With a band gap of 0.62 eV, Ge30P16Te8 is a semiconductor. BaCd2P2 is known to have a band gap of approximately 1.46 eV. The band gap of germanium monophosphide (0.9 eV) is narrower than that of Sn3PO4F3 (4.31 eV).